Reported measurements

compound, source, shear modulus [GPa]
"YbAl3 (Pm-3m, polycrystal, 295 K)", lab-measured, 73.6
Li (Im-3m), lab-measured, 2.83
"LaAlNi4 (P6/mmm, 0 K)", lab-measured, 56.82
"BAs (F-43m, zinc blende)", lab-measured, 128
"Bi2Te3 (R-3m, polycrystal, 300 K)", lab-measured, 18
"Al2Cu (I4/mcm, 4.2 K)", lab-measured, 41.4
Zr (P63/mmc), lab-measured, 36.3
"CaF2 (Fm-3m, 298 K)", lab-measured, 42.7
Dy (P63/mmc), lab-measured, 24.7
"Ca3Al2Si3O12 (Ia-3d, ceramic, cubic garnet)", lab-measured, 107.4
VPd3 (Fm-3m), lab-measured, 68.5
"Cr2AlC (P63/mmc, polycrystal)", lab-measured, 105
"Au (Fm-3m, 0 K)", lab-measured, 29.27
"Zr2.025Ni2Sn0.975 (P42/mnm, 99.1% dense, 295 K)", lab-measured, 65.5
AlN (P63mc), lab-measured, 135
Mg3Sb2 (P-3m1), lab-measured, 15.7
Ti2AlN (P63/mmc), lab-measured, 112
"Ho2O3 (Ia-3, extrapolated to zero porosity, at room temperature, by sonic resonance, on a polycrystal)", lab-measured, 65.5
V15Ta (Im-3m), lab-measured, 49.6
TaC (Fm-3m), lab-measured, 216
"Mo0.760Ti0.226C0.014 (Im-3m, 295 K)", lab-measured, 90.2
Mg3Sb1.4925Bi0.4975Te0.01 (P-3m1), lab-measured, 16.4
"Mg3Al2Si3O12 (Ia-3d, 295 K)", lab-measured, 92
"Mo0.869Ti0.120C0.011 (Im-3m, 295 K)", lab-measured, 109.5
"Ta2AlC (P63/mmc, polycrystal)", lab-measured, 121
Ni (Fm-3m), lab-measured, 85.8
"UB2 (P6/mmm, polycrystal)", lab-measured, 145.5
V15Cr (Im-3m), lab-measured, 49.2
Fe0.686Mn0.314 (Fm-3m), lab-measured, 70.7
"Zr0.942Y0.058O1.971 (P42/nmc, 99.7% dense)", lab-measured, 81
Tb (P63/mmc), lab-measured, 22.1
NaAl(SiO3)2 (C2/c), lab-measured, 85